Reported measurements

- UIr3 (Pm-3m, from the magnetic susceptibility): magnetic order (lab-measured) none
- Ce2MnN3 (Immm, a Pauli paramagnet, from the magnetic susceptibility): magnetic order (lab-measured) none
- Fe3O4 (Fd-3m, with the tetrahedral and octahedral sites' moments antiparallel): magnetic order (lab-measured) ferrimagnetic
- EuAlSi (P6/mmm, hexagonal AlB2-type): magnetic order (lab-measured) ferromagnetic
- Co (P63/mmc): magnetic order (lab-measured) ferromagnetic
- GdInPt (P-62m, at 2 K, by magnetisation measurements, on a single crystal): magnetic order (lab-measured) ferromagnetic
- As2CeNi2 (P4/nmm, on a polycrystal): magnetic order (lab-measured) none
- SrTiCu4P4O17 (P4212, powder, tetragonal square-cupola structure): magnetic order (lab-measured) antiferromagnetic